Experimental results

Researchers measured SrNb2O6 (P21/c, powder, 295 K) and found that its unit cell is a = 7.722 Å, b = 5.594 Å, c = 10.983 Å.

When CuAsSe2 (R3m, film) is measured, the unit cell is a = 4.05 Å, c = 19.72 Å.

When Ti4CoS8 (C2/m, powder) is measured, the unit cell is b = 6.804 Å.

Researchers measured CoAl0.5Ga0.5 (Pm-3m) and found that its unit cell is a = 2.874 Å.

When BaPdSn3 (I4mm, powder) is measured, the unit cell is a = 4.879 Å.

Researchers measured Rh2S3 (Pbcn) and found that its unit cell is a = 8.462 Å, b = 5.985 Å, c = 6.138 Å, 15.54 Å³ per atom.

Researchers measured Mn1.9Fe1.1Sn (P63/mmc) and found that its unit cell is a = 5.562 Å, c = 4.446 Å.

Researchers measured CuCr2S4 (Fd-3m, polycrystal) and found that its unit cell is a = 9.82 Å.

When MgH22SO15 (P-1, powder, 250 K) is measured, the unit cell is a = 6.751 Å, b = 6.815 Å, c = 17.292 Å.

When Sr2FeWO6 (P21/c) is measured, the unit cell is 12.57 Å³ per atom.

Researchers measured HfPbO3 (Pbam) and found that its unit cell is a = 5.84 Å, b = 11.706 Å, c = 8.175 Å, 13.97 Å³ per atom.

When NiP4H16N2O16 (P-1, 301 K) is measured, the unit cell is 9.62 Å³ per atom.

When KRuF6 (R-3, powder) is measured, the unit cell is c = 7.41 Å.

Researchers measured H10AuC6N2Cl3O (P-1, 173 K) and found that its unit cell is 11.80 Å³ per atom.

Researchers measured Ni0.2Co0.8O (Fm-3m) and found that its unit cell is a = 4.24 Å.

When NaCo0.5Sn1.5O4 (Pnma, 298 K) is measured, the unit cell is a = 9.416 Å, b = 3.116 Å, c = 11.107 Å.

When Sr2IrO4 (I41/acd, ceramic, tetragonal layered perovskite, 300 K) is measured, the unit cell is c = 25.76 Å.

When H12C6O (Pc, 2 K) is measured, the unit cell is 7.78 Å³ per atom.

Researchers measured VCoSi (Pnma, 293 K) and found that its unit cell is a = 5.954 Å, b = 3.596 Å, c = 6.856 Å, 12.23 Å³ per atom.

Researchers measured Ce7Ge2Pd4 (P21/c) and found that its unit cell is 25.45 Å³ per atom.

When TlCu1.5Fe0.5Se2 (I4/mmm) is measured, the unit cell is a = 3.969 Å, c = 13.691 Å.

When Cs2MnP4O12 (P21/c) is measured, the unit cell is 15.71 Å³ per atom.

When Pr3CoGe2 (Pnma, polycrystal, 300 K) is measured, the unit cell is a = 11.942 Å, b = 4.293 Å, c = 11.418 Å.

Researchers measured AlBiSeCl4 (I-4) and found that its unit cell is a = 11.993 Å, c = 11.186 Å, 28.73 Å³ per atom.